Take the band gap of Cu2.06Zn1.02Ge0.57Si0.41Se4 to be around 1.54 eV.

InGaZn9O12 has a band gap of 3.02 eV.